The band gap is 5.33 eV for Zn₂BHO₄, 0 eV for hafnium diboride, 7.52 eV for BaAlBO₃F₂, 6.42 eV for CH₆BF₄N₃, 5.76 eV for CsGeB₃O₇, 7.42 eV for cesium triborate (CsB₃O₅), 2.09 eV for B4.3C, 0 eV for manganese diboride (MnB₂), 8.3 eV for La₂CaB₁₀O₁₉ and 0 eV for yttrium diboride (YB₂).